Laboratory data

Experiments find that CrFeCoNi (Fm-3m, 300 K) has a heat capacity of 101.5 J/(mol K).

Experiment gives In2S3 (I41/amd, powder, tetragonal, 298.15 K) a heat capacity of 114.6 J/(mol K).

Experiment gives AgCl (Fm-3m, 298.15 K) a heat capacity of 50.8 J/(mol K).

Experiment gives Rb2CO3 (P21/c, 298.15 K) a heat capacity of 118 J/(mol K).